Reported measurements

- TeO2 (P43212, 303 K): elastic constant C12 (measured) 51.1 GPa
- TaSi2 (P6222): elastic constant C12 (measured) 78.4 GPa
- ZrSiO4 (I41/amd, zircon, 293 K): elastic constant C12 (measured) 75.3 GPa
- CuFeO2 (R-3m, 100 K): elastic constant C12 (measured) 110 GPa
- ScTa(PbO3)2 (Fm-3m): elastic constant C12 (measured) 59 GPa
- Fe0.943O (Fm-3m): elastic constant C12 (measured) 121 GPa
- SrO (Fm-3m): elastic constant C12 (measured) 45 GPa
- Ar (Fm-3m, 82 K): elastic constant C12 (measured) 1.49 GPa
- BAs (F-43m, 295 K): elastic constant C12 (measured) 76 GPa
- NaCl (Fm-3m, 300 K): elastic constant C12 (measured) 13.1 GPa
- ZrN (Fm-3m, 295 K): elastic constant C12 (measured) 88 GPa
- AgAu (Fm-3m): elastic constant C12 (measured) 113 GPa
- Ti5Si3 (P63/mcm): elastic constant C12 (measured) 106 GPa
- Y3Al5O12 (Ia-3d): elastic constant C12 (measured) 110.7 GPa
- Nb0.63Mo0.37 (Im-3m, 298 K): elastic constant C12 (measured) 142.9 GPa
- Fe80.49Ga19.5N0.01 (Im-3m): elastic constant C12 (measured) 137.7 GPa
- Tb2Ti2O7 (Fd-3m, 300 K): elastic constant C12 (measured) 134.5 GPa
- Fe0.41Ni0.59 (Fm-3m): elastic constant C12 (measured) 151 GPa
- Ti3Nb2 (Im-3m, 298 K): elastic constant C12 (measured) 111.6 GPa
- SiO2 (P42/mnm): elastic constant C12 (measured) 199 GPa
- InAs (F-43m): elastic constant C12 (measured) 45.3 GPa
- Bi (R-3m, 290 K): elastic constant C12 (measured) 24.52 GPa
- In4Se3 (Pnnm): elastic constant C12 (measured) 10.8 GPa